Reported measurements

K3H5Pd (P4/mbm) was studied experimentally, and its unit cell equals a = 7.432 Å, c = 5.811 Å, 17.83 Å³ per atom. H2C3SN (P21/c, 293 K) was studied experimentally, and its unit cell equals 12.59 Å³ per atom. As measured, C14H5F4S2 (P21/c, 153 K) is found to have a unit cell of 11.56 Å³ per atom. SiBr4 (P21/c, 147 K) was studied experimentally, and its unit cell equals 33.91 Å³ per atom. As measured, NbV (Im-3m) is found to have a unit cell of a = 3.177 Å. As measured, MnPS1.5Se1.5 (C2/m) is found to have a unit cell of b = 10.699 Å, c = 6.988 Å. PrCdAsO (P4/nmm) was studied experimentally, and its unit cell equals a = 4.172 Å. As measured, ZnCu2SnSe4 (I-42m) is found to have a unit cell of a = 5.688 Å, c = 11.338 Å, 22.93 Å³ per atom. As measured, CuSe2Cl (P21/c) is found to have a unit cell of a = 7.683 Å, b = 4.625 Å. As measured, TbTe3 (Cmcm) is found to have a unit cell of b = 25.48 Å. As measured, La3CuS3O2 (Pnma) is found to have a unit cell of a = 14.032 Å, b = 3.934 Å, c = 12.521 Å, 19.20 Å³ per atom. Fe34.1Cr24.9V24.0Ni12.9Al4.0 (P42/mnm, tetragonal sigma phase) was studied experimentally, and its unit cell equals a = 8.887 Å, c = 4.605 Å. As measured, TaAs (I41md, body-centred tetragonal NbAs type) is found to have a unit cell of a = 3.435 Å, c = 11.641 Å. YbBO3 (P63/mcm) was studied experimentally, and its unit cell equals a = 6.46 Å, c = 8.74 Å, 10.53 Å³ per atom. BaZnGe (P63/mmc) was studied experimentally, and its unit cell equals a = 4.457 Å, c = 9.655 Å, 27.68 Å³ per atom. ScVO4 (I41/amd, 296 K) was studied experimentally, and its unit cell equals a = 6.788 Å, c = 6.139 Å, 11.79 Å³ per atom.